For Gd4Ti(SeO)4, Eg = 0.38 eV. The conduction band of BaGa2SnSe6 lies 1.95 eV above its valence band. Going from Cu2.95SbSe4 to Zn0.83Cd0.17Se, the band gap rises from 0.29 eV to 2.49 eV. It takes around 0.3 eV to lift an electron across the band gap of Bi2Te2Se. It takes about 2.13 eV to lift an electron across the band gap of Hg3AsSe4I.